Band gap
- Zn0.9Mn0.1Ga2Se4: 2.34 eV
- Ga0.997B0.003Se: 1.96 eV
- thallium gallium selenide (TlGaSe2): 1.93 eV
- CuIn3Se5: 1.21 eV
- LiIn2CuSe4: 1.5 eV
- Cd0.37Zn0.63Se: 2.23 eV